Sb₂Te₃ and CuBaSiTe₃ have band gaps of 0.3 and 1.65 eV, respectively.

Take the band gap of BaBiTe₃ to be about 0.26 eV.

Cu0.55Ag0.4InTe2 ($E_g$ = 0.89 eV) is a semiconductor.

$E_g$(Mo0.91W0.09Te2) = 0.98 eV.

Pb0.94Sn0.06Se0.94Te0.06 has a band gap of 0.16 eV.